The bandgap is 2.94 eV for RbPb2Br4I and 0 eV for LaPb3.